Pd (Fm-3m, nanostructure): Ratio of the surface energy of the Pd {111} face to that of the {001} face, from the equilibrium shape of crystals annealed at 450 °C or above (below 1 means {111} is lower in energy; uncertainty ±0.02) by measurement -> value 0.77 1
Pb (Fm-3m, polycrystal, 295 K): ratio of a polycrystal's electrical resistance at a nearly hydrostatic pressure of 10,000 kgf/cm2 (0.98 GPa) to that at 1 atm, at room temperature, not corrected for the change of the sample's dimensions by measurement -> value 0.873 1
Nb (Im-3m, powder): Curvature of the measured pressure-volume curve of bcc Nb at room temperature, as the pressure derivative of the bulk modulus B0' = dB/dP at zero pressure (fitted with B0 = 168.4 GPa); positive means the crystal stiffens under hydrostatic compression by measurement -> value 3.43 1
NaF (Fm-3m, powder, 295 K): Pressure derivative dK/dP of the isothermal bulk modulus of rock-salt NaF at zero pressure and 295 K (positive: stiffens under pressure); fourth-order Birch-Murnaghan fit to 25 GPa with K0 = 46.79 GPa and K'' = -0.43 per GPa by measurement -> value 5.72 1